[lab-measured] Ba2Zn3As2O2 (I4/mmm): unit cell = a = 4.22 Å
[lab-measured] CsAlTiO4 (Imma): unit cell = a = 8.968 Å, b = 5.732 Å, c = 9.961 Å
[lab-measured] CeB4ClO8 (Cc, 100 K): unit cell = 12.21 Å³ per atom
[lab-measured] Mn4FeGe3 (P63/mcm): unit cell = a = 7.184 Å